LuGG (Lu₃Ga₅O₁₂) is known to have a band gap of approximately 5.53 eV. The valence and conduction bands of LiBa₂GaS₄ are separated by 3.54 eV.